The band gap in In0.8Ga1.2HgSe4 amounts to approximately 1.89 eV.

The conduction band of TlInTe2 lies approximately 0.86 eV above its valence band.

Another example is InAs0.66P0.34, with a band gap of around 0.7 eV.

InPb is a metal (Eg = 0 eV).

Bi2InTaO7 is known to have a band gap of around 2.81 eV.

What is the band gap of CsInSnS4? It is 2.92 eV.